Table 1. Band gap of some solids
Material	E_g (eV)
SnS	1.08
ZrS3	2.1
Rh2S3	0.8
Tl3NbS4	2.58
CsYSiS4	3.8
Re6S8Br2	1.7
BaGa2GeS6	3.26
TlBiS2	0.4
NaMo6S8	0
BaBiBS4	2.34